Reported measurements

composition & method & hyperfine field [T] \\
\hline
EuZnSn (Pnma, at 4.2 K, by Mössbauer spectroscopy, for Sn) & experiment & 12.8 \\
MnCu2Sn (Fm-3m, at 10 K, by Mössbauer spectroscopy, for Sn) & experiment & 19.6 \\
EuCo2P2 (I4/mmm, at 1.6 K, by zero-field NMR, on a single crystal, for P) & experiment & 2.69 \\
FeBiO3 (R3c, at 9 K, by Mössbauer spectroscopy, for Fe) & experiment & 54.8 \\
Sr2IrO4 (I41/acd, at 15 K, by nuclear forward scattering, on single crystals, for Ir) & experiment & 24.2 \\
Cu2Fe2Ge4O13 (P21/m, at 4.2 K, by zero-field NMR, on a single crystal, for Cu) & experiment & 3.39 \\
Gd2Ti2O7 (Fd-3m, at about 0.03 K, by Mössbauer spectroscopy, for Gd) & experiment & 28.3 \\
Ba2FeMoO6 (Fm-3m, at 4.2 K, by nuclear magnetic resonance, on a polycrystal, for Fe) & experiment & 45.8 \\
EuAl2 (Fd-3m, at liquid-helium temperature, by Mössbauer spectroscopy, for Eu) & experiment & 27.8 \\
CaCo2P2 (I4/mmm, at 4.2 K, by zero-field nuclear magnetic resonance, on a single crystal, for P) & experiment & 1.4 \\